Yttrium tetraboride has no band gap: it is a metal.

What is the band gap of YSeBO2? It is about 3.45 eV.

For W5SiB2, the band gap is zero.

Li2Pd3B is a metal, with no band gap.

Iron hemiboride (Fe2B) has a band gap of 0 eV. It is a metal.

RbZn2BBr2O3 exhibits a band gap of 5.79 eV.